The band gap is 3.02 eV for Sr0.95La0.05TiO3 and 3.17 eV for Sr2NiWO6.